Gap
- LiMgBi: 0.4 eV
- Ni3Bi2S2: 0 eV